Reported measurements

Experiments find that NiCr2O4 (I41/amd, powder, body-centred tetragonal spinel, 300 K) has a unit cell of a = 5.84 Å, c = 8.42 Å.